Values from experiment

compound & method & value [cm-1] \\
\hline
TiO2 (I41/amd, film): frequency of the lower Eu transverse optical mode under in-plane tensile strains of 0.50% along a and 0.40% along b (262 cm-1 in an unstrained single crystal) & experiment & 257.3 \\
Ga2O3 (R-3c, film): Frequency of the highest Eu infrared TO phonon of corundum Ga2O3 with 37% of Ga replaced by Al; up from 568.5 cm-1 with no Al, towards 633.6 cm-1 in Al2O3. Printed as 590.(3); the uncertain last digit is left off & experiment & 590 \\
SiO2 (P3221): Approximate frequency of the upper of two Si-O-Ge antisymmetric stretching infrared bands that appear when Ge replaces Si in alpha-quartz; it does not shift with Ge fraction over the crystals studied (x below 0.14) & experiment & 1010 \\
AgGaTe2 (I-42d): Transverse-optical frequency of the highest observed zone-centre E mode (mainly Li motion; its LO partner is at 360 cm-1) in chalcopyrite LiGaTe2, the end member with all the Ag of AgGaTe2 replaced by Li; the frequency itself, not a shift & experiment & 340 \\
ZnGeN2 (Pna21, film): Position (not a shift) of the middle of three broad Raman peaks of ZnGeN2 with about 30% of Ge replaced by Sn; the breadth is attributed to cation-site disorder & experiment & 650 \\
CrI3 (R-3): Spin-wave gap of bulk CrI3 (zone-centre acoustic magnon energy extrapolated to zero field), set by the magnetic anisotropy with easy axis out of plane; the thick-crystal reference for the monolayer's 2.4 cm-1 in the same work & experiment & 2.8 \\
Ga2O3 (R-3c, film): Frequency of the upper A2u infrared TO phonon of corundum Ga2O3 with 76% of Ga replaced by Al; up from 545.0 cm-1 with no Al & experiment & 573.7 \\
MoSe2 (R3m, 3-layer polytype, nanostructure, 3 layers): Approximate frequency of the lower interlayer shear mode in a three-layer 3R-stacked MoSe2 sheet, down from 18 cm-1 for the shear mode of two layers & experiment & 13 \\